## CeLiBi2 (P4/nmm, powder, tetragonal CeTX2 type, 10 K)
Experimental results
unit cell: a = 4.47 Å, c = 10.88 Å

## Nd0.4Gd0.6AlO3 (Pnma, 295 K)
Experimental results
unit cell: b = 7.47 Å

## CaCuAs2O7 (P21/c)
Experimental results
unit cell: 13.0 Å³ per atom

## Mg7As6H4O24 (P-1, 293 K)
Experimental results
unit cell: 11.2 Å³ per atom

## Pb2SO5 (C2/m)
Experimental results
unit cell: 15.4 Å³ per atom

## C10H5BrO3 (P-1, 100 K)
Experimental results
unit cell: 11.1 Å³ per atom

## NaCoPH10CO10 (P21/c, 223 K)
Experimental results
unit cell: 9.6 Å³ per atom

## CeSiI (P-3m1, powder, trigonal layered, 20 K)
Experimental results
unit cell: a = 4.17 Å, c = 11.66 Å

## FeH12C2N2Cl5O (P212121, 293 K)
Experimental results
unit cell: a = 6.89 Å, b = 10.77 Å, c = 14.53 Å, 11.7 Å³ per atom

## KCa10V7O28 (R3c, 298 K)
Experimental results
unit cell: a = 10.86 Å, c = 37.87 Å, 14.0 Å³ per atom

## Na3Nb34Al2O64 (R-3)
Experimental results
unit cell: a = 7.84 Å, c = 70.65 Å, 12.2 Å³ per atom

## Rb3V5O14 (P31m, 296 K)
Experimental results
unit cell: a = 8.71 Å, c = 5.28 Å, 15.8 Å³ per atom

## Er0.25Y0.75FeO3 (Pnma, 295 K)
Experimental results
unit cell: a = 5.6 Å

## SbPO5 (C2/c)
Experimental results
unit cell: 12.3 Å³ per atom

## AgF (Fm-3m, powder, rock salt, 300 K)
Experimental results
unit cell: a = 4.94 Å

## La3WCl3O6 (P63/m, 295 K)
Experimental results
unit cell: a = 9.41 Å, c = 5.43 Å, 16.0 Å³ per atom

## K2ZnF4 (I4/mmm, powder, 298 K)
Experimental results
unit cell: a = 4.06 Å, c = 13.11 Å

## Zn0.95Co0.05O (P63mc, doped, wurtzite)
Experimental results
unit cell: a = 3.26 Å, c = 5.22 Å

## GaSb2H15C5Cl4 (P21/c, 173 K)
Experimental results
unit cell: 14.3 Å³ per atom

## H7C6SN (P-1, 293 K)
Experimental results
unit cell: 10.6 Å³ per atom

## KUVO6 (P21/c)
Experimental results
unit cell: 15.7 Å³ per atom

## MnH4C2O6 (C2/c, 293 K)
Experimental results
unit cell: 10.2 Å³ per atom

## LaB6 (Pm-3m)
Experimental results
unit cell: a = 4.16 Å, 10.3 Å³ per atom

## LaVSe2O (C2/m, 293 K)
Experimental results
unit cell: 19.2 Å³ per atom